RbNdTa2O7 possesses a forbidden gap of 4.54 eV. How wide is the forbidden gap in NiNb2O6? It's 2.2 eV. KCa2Nb3O10 is characterized by a forbidden gap of 3.5 eV. Nb3Au is metallic, so its forbidden gap is 0 eV. The forbidden gap of AlNb2 is 0 eV, as it is metallic. It takes approximately 3.43 eV to lift an electron across the forbidden gap of SrBi2Nb2O9.